With a band gap of around 10.9 eV, rubidium calcium fluoride (RbCaF3) is an insulator.

Another example is indium fluoride (InF3), with a band gap of about 8.2 eV.

Ba2SnS3F2 has a 3.21 eV band gap.

It takes around 2.24 eV to lift an electron across the band gap of Sr2SnSe3F2.

BiB2O4F is a wide-gap material whose band gap is about 4.43 eV.

What is the band gap of cesium fluoride? It is 9.9 eV.

The band gap in BaSrInO3F amounts to 4.08 eV.

The band gap of LaS0.813Se0.187F is about 2.53 eV.

It takes around 2.97 eV to lift an electron across the band gap of titanium oxyfluoride.

HgEuGeSe4 is characterized by a band gap of 1.97 eV.